Measured properties

CuInTe2 (I-42d, polycrystal, 295 K) by measurement -> mean speed of sound 2.072 km/s
Bi2Te3 (R-3m) by measurement -> mean speed of sound 1.778 km/s
ZrCoSb (F-43m, polycrystal, 96% dense) by measurement -> mean speed of sound 3.474 km/s
SnGa6Te10 (P3121, polycrystal, 97% dense, 298 K) by measurement -> mean speed of sound 1.814 km/s
Au (Fm-3m) by measurement -> mean speed of sound 1.362 km/s
Be2SiO4 (R-3) by measurement -> mean speed of sound 6.473 km/s
Cs2SnI6 (Fm-3m) by measurement -> mean speed of sound 1.158 km/s
LaAlNi4 (P6/mmm, 3 K) by measurement -> mean speed of sound 3.11 km/s